The band gap is 0.1 eV for LiAg3(RuO3)2, 2.49 eV for CdAg2(PS3)2, 2.6 eV for Rb2AgPS4 and 0 eV for Ag2F.